Experimental results

Experiment gives CsZnPO4 (Pnma) a unit cell of a = 9.19 Å, b = 5.49 Å, c = 9.39 Å, 16.9 Å³ per atom.
Experiment gives SiC (R3m, 15-layer polytype) a unit cell of a = 3.08 Å, c = 37.7 Å.
Experiments find that C10H8Cl4N2Pt (P-1, 150 K) has a unit cell of 13.6 Å³ per atom.
Experiment gives C10H12N (P-1, 293 K) a unit cell of 9.4 Å³ per atom.
Experiment gives NaCr2O4 (Pnma, powder, 300 K) a unit cell of a = 9.02 Å, b = 2.91 Å, c = 10.41 Å.
Experiment gives NaVOAsO4 (P21/c, powder, monoclinic, P21/c setting, 15 K) a unit cell of a = 6.63 Å, b = 8.7 Å, c = 7.2 Å.
Experiments find that CeMg2Si2 (P4/mmm) has a unit cell of a = 4.25 Å, c = 5.76 Å, 20.8 Å³ per atom.
Experiments find that K2SnCl6 (Fm-3m) has a unit cell of a = 9.96 Å, 27.4 Å³ per atom.